Dy2O3
Band gap: 5.0 eV

CsCdDySe3
Band gap: 2.57 eV

DyOBr
Band gap: 5.41 eV

DyVO4
Band gap: 3.72 eV

MgDy2S4
Band gap: 2.38 eV

Ba2DySbO6
Band gap: 4.52 eV

ErB4Rh4
Band gap: 0 eV

NaEr(MoO4)2
Band gap: 3.69 eV

ErPd2Sn
Band gap: 0 eV

ErCrO3
Band gap: 3.28 eV